Experiments find that FeSe2 (Pnnm, film, optical measurement) has a band gap of 1.03 eV. Experiment gives Sr3SiO (Pnma, powder, diffuse reflectance) a band gap of 0.84 eV. Experiments find that Bi0.6Dy0.4VO4 (I41/amd, diffuse reflectance) has a band gap of 2.62 eV. Experiments find that LaZn3P3 (P63/mmc, powder, hexagonal ScAl3C3-type, UV-Vis diffuse reflectance) has a band gap of 0.4 eV. Experiment gives HfGeTe4 (Cmc21, UV-vis-NIR absorption) a band gap of 0.6 eV. Experiment gives Bi12SnO20 (I23, powder, diffuse reflectance, 295 K) a band gap of 2.86 eV. Experiment gives Ga2O3 (C2/m, film, beta, monoclinic, spectroscopic ellipsometry) a band gap of 4.5 eV. Experiment gives Cu2CdGeS4 (Pmn21, orthorhombic wurtzite-like, quoted from earlier experiment) a band gap of 2.05 eV. Experiment gives Sb2Se1.42S1.58 (Pnma, nanostructure, room-temperature UV-vis-NIR absorption) a band gap of 1.33 eV. Experiment gives Cu2ZnGeS1.48Se2.52 (I-4, external quantum efficiency edge) a band gap of 1.54 eV. Experiment gives Sb2Se3 (Pnma, film, orthorhombic Sb2Se3, quoted from earlier report) a band gap of 1.15 eV. Experiments find that Cd0.9Zn0.1Te0.96Se0.04 (F-43m, spectroscopic ellipsometry) has a band gap of 1.52 eV.